Band gap
- Hg0.8Cd0.2Te: 0.17 eV
- HgEuGeSe4: 1.97 eV
- Tl2Hg3S4: 2.05 eV
- Cs2HgSn3Se8: 1.96 eV